Band gap
- titanium diselenide (TiSe2): 0.08 eV
- copper zinc tin selenide (Cu2ZnSnSe4): 1.0 eV
- LaS0.513Se0.487F: 2.35 eV
- RbPAuSe3: 1.95 eV
- copper cadmium germanium selenide: 1.2 eV
- K2ZnSe2: 3.4 eV